The band-gap energy is 0.46 eV for PbGd₂Te₄, 4.23 eV for lead bromide (PbBr₂), 2.53 eV for CsPbBr1.8Cl1.2, 1.7 eV for barium orthoplumbate (Ba₂PbO₄), 2.29 eV for Pb₂GeS₄, 0.19 eV for Tl₄PbTe₃, 1.32 eV for Pb₅Sb₄S₁₁, 0.16 eV for PbBi0.4Sb1.6Te4, 0.14 eV for SnTe(PbSe)₄ and 0 eV for InPb.